The band-gap energy is 2.0 eV for SnIn₄S₈, 2.47 eV for CsInSn₂S₆, 2.57 eV for PbGeS₃, 2.0 eV for CrPS₄ (C2), 0 eV for Mo₆S₈Tb, 1.52 eV for InCuSnS₄, 0 eV for VTa₃S₆, 1.05 eV for Ag₃CuS₂, 2.28 eV for LaFS0.25Se0.75 and 2.32 eV for Ca₂SnS₄.